Laboratory data

compound	band gap (measured) [eV]
ZnIn2S4 (P63mc, nanostructure, hexagonal layered, UV-vis diffuse reflectance)	2.39